Tl2GeSe3 is a semiconductor whose forbidden gap is 1.7 eV.

For Tl4SiSe4, $E_g$ = 1.7 eV.

Cu2.07Zn1.06Ge0.86Si0.10Se4 ($E_g$ = 1.36 eV) is a semiconductor.

K3AgSn3Se8 possesses a forbidden gap of around 1.8 eV.